Experimental results

According to lab measurements, Al2Cu (I4/mcm, 4.2 K) has a Poisson's ratio of 0.34.

In the laboratory, VSi2 (P6422) shows a Poisson's ratio of 0.16.